## VO2 (P21/c, monoclinic M1, 300 K): K0' of M1, third-order Birch-Murnaghan fit 0-14 GPa
Experimental results
value: 7 1

## SnSe (Pnma, powder, GeS-type orthorhombic (Phase I), 300 K): B', third-order Birch-Murnaghan
Experimental results
value: 4.31 1

## FePt (P4/mmm, polycrystal, 295 K): Axial ratio c/a of L10 FePt (four-atom fcc-like cell) at its maximum under pressure, at 22.8 GPa and room temperature; it rises from 0.9662 at 0.1 GPa and falls back to 0.964 by 37.6 GPa
Experimental results
value: 0.9717 1

## Nb (Im-3m, powder): Curvature of the measured pressure-volume curve of bcc Nb at room temperature, as the pressure derivative of the bulk modulus B0' = dB/dP at zero pressure (fitted with B0 = 168.4 GPa); positive means the crystal stiffens under hydrostatic compression
Experimental results
value: 3.43 1